The bandgap of Cu3YS3 is about 1.78 eV. YVO3 has a bandgap of 1.7 eV. For YMo6S8, the bandgap is zero. YZn has no bandgap: it is a metal.